The bandgap is 4.35 eV in Si3(BiO3)4, against 2.75 eV in bismuth pyrostannate.

CsBi2 has a bandgap of 0 eV. It is a metal.

For Bi4O5I2, the bandgap is 2.18 eV.